Some typical values of the band gap are 3.73 eV for SrGe2O3S2 and 0.9 eV for GeP.